The conduction band of K₂PdBr₄ lies approximately 1.82 eV above its valence band.

What is the band gap of Pd₂YSn? It has none, as it is a metal.

CePd₂Al₃ is a metal, with no band gap.

SrPd₂P₂ has a band gap of 0 eV. It is a metal.

La₃Pd₅Si is a metallic conductor, and has no band gap.

CePdIn is a metallic conductor, and has no band gap.